Reported measurements

- CsCuHfSe3 (Cmcm, 173 K): unit cell (experimental) a = 3.882 Å, b = 15.837 Å, c = 10.17 Å
- NdMn4.5Fe1.5Ge6 (P6/mmm, 300 K): unit cell (experimental) a = 5.215 Å
- Sm2Mn3Sb4S12 (C2/m, 293 K): unit cell (experimental) 22.05 Å³ per atom
- TbGeRh (Pnma): unit cell (experimental) a = 6.968 Å, b = 4.326 Å, c = 7.54 Å, 18.94 Å³ per atom
- Sr2CuO3 (Immm, powder): unit cell (experimental) a = 3.496 Å
- Rb3As (P63/mmc, powder): unit cell (experimental) a = 6.05 Å, c = 10.73 Å
- Ca2BN2F (Pnma): unit cell (experimental) a = 9.182 Å, b = 3.649 Å, c = 9.966 Å, 13.91 Å³ per atom
- ErCuTe2ClO6 (P21/c, 293 K): unit cell (experimental) 16.42 Å³ per atom
- Nd2MgNi2 (P4/mbm): unit cell (experimental) c = 3.823 Å
- Na3Cu4S4 (Pbam): unit cell (experimental) a = 7.163 Å, b = 14.624 Å, c = 3.771 Å, 17.96 Å³ per atom
- DyWClO4 (C2/m): unit cell (experimental) c = 6.856 Å
- ZnSe (F-43m, film): unit cell (experimental) a = 5.671 Å
- NaH3SO5 (Cc): unit cell (experimental) a = 7.799 Å, b = 7.79 Å, c = 8.23 Å
- Zr2FeNiSb2 (F-43m): unit cell (experimental) a = 6.091 Å
- Nb2CuC (P63/mmc, powder): unit cell (experimental) a = 3.153 Å, c = 13.587 Å
- YbSbAu (P63mc): unit cell (experimental) a = 4.452 Å, c = 7.995 Å, 22.87 Å³ per atom